Experimental results

composition & method & elastic constant C13 [GPa] \\
\hline
ZnO (P63mc, 300 K) & experiment & 105.1 \\
MnAs (P63/mmc) & experiment & 14 \\
AlPO4 (P3121) & experiment & 9.6 \\
AlHO2 (Pmn21) & experiment & 91.9 \\
Bi (R-3m) & experiment & 24.7 \\
YAl3(BO3)4 (R32, 295 K) & experiment & 97.5 \\
CH4N2S (Pnma, 293 K) & experiment & 5.67 \\
Ca3TaGa1.5Al1.5Si2O14 (P321, 296 K) & experiment & 77.4 \\
SrCO3 (Pnma) & experiment & 43 \\
ZrSiO4 (I41/amd, zircon, 293 K) & experiment & 160 \\
Gd (P63/mmc, 295 K) & experiment & 21 \\
TeO2 (P41212, 0 K) & experiment & 24.7 \\
CdSe (P63mc) & experiment & 38.9 \\
LiNbO3 (R3c, 296 K) & experiment & 68.2 \\
NbSi2 (P6222) & experiment & 88.3 \\
LaF3 (P-3c1) & experiment & 59 \\